The band gap in Ir3Si5 amounts to 1.2 eV. The accepted value for the band gap of CaIrO3 is 0.34 eV. CeIrSn has no band gap: it is a metal. What is the band gap of Ir2Ga9? It has none, as it is a metal. The band gap in IrS2 amounts to 0.9 eV. What is the band gap of IrMo3? It has none, as it is a metal.